Measured properties

[measured] Rb2NaZn2H5C4O14 (P21/c): unit cell = 11.19 Å³ per atom
[measured] PtSbTe (P213): unit cell = a = 6.48 Å
[measured] Mg0.9Ni0.1O (Fm-3m): unit cell = a = 4.213 Å
[measured] Al0.75Y0.25N (P63mc): unit cell = a = 3.29 Å
[measured] Hf0.5In0.5Pd (Pm-3m): unit cell = a = 3.266 Å
[measured] Fe2C9O9 (P63/m): unit cell = a = 6.45 Å, c = 15.98 Å, 14.39 Å³ per atom
[measured] Nd2Zr1.952Ti0.048O7 (Fd-3m, doped, pyrochlore, 6 K): unit cell = a = 10.65 Å
[measured] NaCoO2 (R-3m, powder, O3-type layered, hexagonal setting, 300 K): unit cell = a = 2.886 Å, c = 15.587 Å
[measured] CaCo2P2 (I4/mmm, powder, 2 K): unit cell = a = 3.851 Å, c = 9.555 Å
[measured] Lu(SiRu)2 (I4/mmm): unit cell = a = 4.136 Å, c = 9.417 Å
[measured] Fe0.48Mg0.52SiO3 (R-3, ilmenite-type, trigonal, hexagonal setting): unit cell = a = 4.749 Å, c = 13.693 Å
[measured] Fe2P2O7 (P21/c, 298 K): unit cell = 11.11 Å³ per atom
[measured] CaVAgO4 (Pnma): unit cell = a = 7.032 Å, b = 5.867 Å, c = 9.386 Å, 13.83 Å³ per atom
[measured] BN (F-43m, zinc blende, 295 K): unit cell = a = 3.615 Å
[measured] GdFe6Ga6 (Immm, polycrystal): unit cell = a = 5.066 Å, b = 8.598 Å, c = 8.667 Å
[measured] AgSbS2 (Fm-3m): unit cell = a = 5.652 Å
[measured] HoCuAs2 (P4/nmm): unit cell = a = 3.868 Å, c = 9.804 Å, 18.34 Å³ per atom
[measured] C2H2N6O4 (P21/c, 293 K): unit cell = a = 9.213 Å, b = 7.761 Å, c = 10.18 Å
[measured] La3(B3Ru4)2 (Fmmm, 295 K): unit cell = a = 5.561 Å, b = 9.803 Å, c = 17.552 Å
[measured] LiMnTe2 (P3m1): unit cell = a = 4.517 Å, c = 7.187 Å
[measured] Cs3Mo2Br9 (P63/mmc): unit cell = a = 7.63 Å, c = 18.365 Å, 33.06 Å³ per atom
[measured] Ba2CaTl2Cu2O8 (I4/mmm): unit cell = a = 3.847 Å, c = 29.43 Å, 14.52 Å³ per atom
[measured] C6H5N (Pc, 223 K): unit cell = 10.05 Å³ per atom
[measured] SrSiN2 (P21/c, 150 K): unit cell = 13.71 Å³ per atom